Measured properties

## PbO (Pbcm, by solid-state NMR, for Pb)
Experimental results
NMR shielding span: 3917 ppm

## MgV2O6 (C2/m, for V)
Experimental results
NMR shielding span: 511.5 ppm